Table 2. Energy gap of some solids
Material	Eg (eV)
bismuthyl iodide	1.79
Bi2Mo0.94W0.06O6	2.56